TaON (P21/c) has an energy gap of approximately 2.4 eV. The accepted value for the energy gap of Zn2NBr is about 3.28 eV. The valence and conduction bands of C24H66N6O3Bi3I17 are separated by around 1.59 eV. What is the energy gap of BaMg3SiN4? It is approximately 4.0 eV. The energy gap in CaMg2N2 amounts to around 3.2 eV. C16H22Cl6F2N2Sn and SrSi2O2N2 have energy gaps of 4.24 and 5.88 eV, respectively. TaN is a metallic conductor, and has no energy gap. Ca2ZnN2 is a semiconductor. Its energy gap is around 1.6 eV. The energy gap in Zn2NF amounts to 2.8 eV.